## Lu0.995Eu0.005VO4 (I41/amd, 77 K)
Lab-measured results
highest zone-centre phonon: 903.8 cm⁻¹

## Sr3(PO4)2 (R-3m, powder)
Lab-measured results
highest zone-centre phonon: 1071 cm⁻¹